formula, source, refractive index
"Tl2Mn2S3O12 (P213, powder, at 589 nm)", experimental, 1.722
"AlPO4 (P3121, at 2000 nm, in the basal plane)", experimental, 1.5034
"Na2NiS2O12H8 (P21/c, powder, at 589 nm, middle principal value)", experimental, 1.52
"BN (P63/mmc, at 250 nm, hexagonal layered (hBN), in the basal plane)", experimental, 2.75
"CuGa0.95In0.05Se2 (I-42d, at 886 nm, along c)", experimental, 2.92
"Sc2O3 (Ia-3, polycrystal, at 1060 nm)", experimental, 1.96
"BaAl2Si2O8 (C2/c, at 589 nm, least principal value)", experimental, 1.584
"Ga2O3 (Pna21, film, 273 nm, at 633 nm)", experimental, 1.98
"CaO (Fm-3m, at 600 nm)", experimental, 1.837
"CrSi2 (P6222, film)", experimental, 5.3
"SiC (P63mc, 6-layer polytype, in the basal plane, 300 K)", experimental, 2.5553
"(NH4)2PdCl4 (P4/mmm, at 589 nm, in the basal plane)", experimental, 1.712
"MgF2 (P42/mnm, at 589 nm, in the basal plane)", experimental, 1.378